LaBS₃
Forbidden gap: 3.18 eV

Ba₃LaNb₃O₁₂
Forbidden gap: 4.07 eV

LaCrO₃
Forbidden gap: 3.21 eV

La₂Ti₂O₇
Forbidden gap: 3.8 eV

LaSn₃
Forbidden gap: 0 eV

LaN₅Si₃
Forbidden gap: 4.5 eV